| Crystal | Eg (eV) |
|---|---|
| thulium orthochromite (TmCrO3) | 3.29 |
| thulia (Tm2O3) | 5.4 |
| UIrGa | 0 |
| CoU6 | 0 |
| Ru2UZn20 | 0 |
| Hg3Te2UCl6 | 2.6 |